Experimental results

formula & method & value [mol%] \\
\hline
TiAl2 (I41/amd, polycrystal, 1273 K): Solid solubility limit of Fe in TiAl2 at 1273 K (approximate) & experiment & 3 \\